Table 7. Band gap of some solids
Material	Eg (eV)
SrTb2S4	2.88
Sn3Se5S	1.41
K2Au4CdS4	2.79
Cs2Ga2S5	2.91